compound, source, value [K]
"Cr (Im-3m, polycrystal): Néel temperature (commensurate antiferromagnetic order) of bcc Cr with 15.3 at.% Fe, down from 311 K in pure Cr", experimental, 49
"HfO2 (P21/c, powder): Equilibrium temperature T0 of the martensitic monoclinic-tetragonal transition (midpoint of the heating and cooling onsets) with all Hf replaced by Zr (x = 1). It is lower than the 2052 K given for pure HfO2, a figure that lies above the 1273-1973 K range measured", experimental, 1367
"EuO (Fm-3m, film, 2 nm): Ferromagnetic Curie temperature of a 2 nm EuO film between Cu and Y layers (bulk EuO: 69 K)", experimental, 41
"V2ZnO4 (I41/amd, powder): Antiferromagnetic ordering (Neel) temperature of ZnVCrO4, that is ZnV2O4 with half of the V replaced by Cr", experimental, 12.3
"Mn2Au5 (C2/m): Paramagnetic Curie-Weiss temperature of antiferromagnetic Au5Mn2, from the susceptibility above its Néel point; not an ordering temperature (positive means the summed Mn-Mn exchange is ferromagnetic)", experimental, 100
"MnRh (Pm-3m, film, 20 nm, (001) face): Néel temperature (paramagnetic to antiferromagnetic on cooling) of a 20 nm thick, strained, capped (001) MnRh film on MgO; about 20 K below the 170 K quoted for bulk MnRh", experimental, 150
"CrSiTe3 (R-3): Ferromagnetic Curie temperature with all the Si of CrSiTe3 replaced by Ge (isostructural CrGeTe3), from magnetisation in 0.1 T along c; up from 33 K in CrSiTe3", experimental, 66
"Mn2VGa (Fm-3m, polycrystal): Ferrimagnetic Curie temperature with all of the Ga replaced by Al (x = 1, Mn2VAl), against 825 K for unsubstituted Mn2VGa in the same study", experimental, 786
"TiAu (Pmma, polycrystal): Antiferromagnetic Néel temperature under 26.7 GPa of quasi-hydrostatic pressure (30.7 K at 2.2 GPa in the same sample)", experimental, 22.1
"Mn2In2O7 (Fd-3m, powder): Ferromagnetic Curie temperature of pyrochlore In2Mn2O7 (Mn spins order parallel below it), as quoted from Shimakawa et al. 1999", experimental, 120
"Cs(OsO3)2 (Fd-3m, polycrystal): Superconducting transition temperature of CsOs2O6 at 6.2 GPa (diamagnetic onset), raised from 3.3 K at ambient pressure; it stays at about this value up to 8.2 GPa", experimental, 8.8
"LaCrSb3 (Pbcm): Upper magnetic transition temperature of single-crystal LaCrSb3 with V on 52% of the Cr sites, into a non-ferromagnetic, possibly glassy state (ferromagnetic below 133 K without V)", experimental, 14